The forbidden gap is 0 eV for Dy2O2Bi, 1.8 eV for BiMnVO5, 2.7 eV for Bi0.5Y0.5VO4, 0 eV for BiNa, 2.83 eV for Cs3Sb1.48Bi0.52Cl9, 0.2 eV for GeSbBiTe4, 0 eV for BiPdTe, 2.86 eV for Bi12SnO20, 0 eV for RuBi3 and 1.28 eV for Ba2FeBiS5.